composition & method & unit cell \\
\hline
LaNi5 (P6/mmm, powder, 295 K) & experiment & a = 5.02 Å \\
Gd0.9Y0.1Ni3 (R-3m) & experiment & a = 5 Å, c = 24.59 Å \\
Al0.46Ga0.54N (P63mc) & experiment & a = 3.15 Å, c = 5.09 Å \\
Sb2Te3 (R-3m, powder) & experiment & a = 4.27 Å, c = 30.44 Å \\
PrBS3 (Pna21, 300 K) & experiment & a = 7.54 Å, b = 6.01 Å, c = 8.89 Å \\
K2SiF6 (Fm-3m, 298 K) & experiment & a = 8.13 Å, 15.0 Å³ per atom \\
CeRhSi3 (I4mm) & experiment & c = 9.79 Å \\
Na2TbO3 (C2/c) & experiment & 13.2 Å³ per atom \\